AgPbSbS₃ and TlPb₂Br₃I₂ have band gaps of 1.5 and 2.53 eV, respectively. Pb₁₄As₆S₂₃ is a semiconductor with a band gap of 1.38 eV. For PbTaSe₂, the band gap is zero. The band gap of V₂PbO₆ is approximately 2.6 eV. CsPb2Cl1.77Br3.23 is a wide-gap material with a band gap of around 3.91 eV.